Band gap
- RhAs2: 1.15 eV
- RhTe2: 0 eV
- NaRhO2: 1.8 eV
- Rh2O3 (I): 1.4 eV